Band gap
- Cs1.96K0.04AgBiBr6: 1.75 eV
- CsPb2Cl3.57Br1.43: 4.1 eV
- CsAu: 2.5 eV
- Cs₂In₂Cl₆: 3.0 eV
- Cs₂SnAs₂Se₉: 1.45 eV
- Cs₂PtI₆: 1.3 eV
- CsTaN₂: 2.2 eV
- Cs2SnI5.28Cl0.72: 1.38 eV
- Cs₄GeP₄S₁₂: 3.1 eV
- CsCa₂Nb₃O₁₀: 3.65 eV